{"formula": "EuGa4 (I4/mmm): Néel temperature (antiferromagnetic order of Eu) with all of the Ga in EuGa4 replaced by Al, giving EuAl4", "source": "experimental", "value [K]": 15.2}
{"formula": "FeSn2 (I4/mcm, film, 30 nm, (001) face): Néel temperature (antiferromagnetic order) of a 30 nm as-grown epitaxial FeSn2(001) film on InSb(001), Sn-capped, against 378 K in the bulk; the authors put the drop mainly down to Fe/Sn site disorder and partly to finite thickness", "source": "experimental", "value [K]": 250}
{"formula": "Ca (Fm-3m): Temperature at which calcium changes from fcc (stable below) to bcc (stable above) at ambient pressure (uncertainty 2 K, no measurable hysteresis)", "source": "experimental", "value [K]": 716}
{"formula": "GaN (P63mc, film): Curie temperature (ferromagnetic order) of wurtzite GaN with 6.3% of Ga replaced by Mn", "source": "experimental", "value [K]": 8}
{"formula": "SnTe (Fm-3m): Temperature of the ferroelectric-type structural transition, from cubic rock salt to rhombohedral on cooling, in SnTe with 20% of the Sn replaced by Ge; the elastic constants show a step there", "source": "experimental", "value [K]": 240}
{"formula": "V3Si (Pm-3n): Superconducting transition temperature of A15 V3Si(1-x)Ga(x) with 80% of the Si replaced by Ga (x = 0.8), up from 14.5 K in pure V3Ga (x = 1)", "source": "experimental", "value [K]": 14.8}
{"formula": "La(MnGe)2 (I4/mmm): Neel temperature (onset of antiferromagnetic order within the (001) Mn planes) of LaMn1.75Fe0.25Ge2, with 12.5% of the Mn replaced by Fe", "source": "experimental", "value [K]": 420}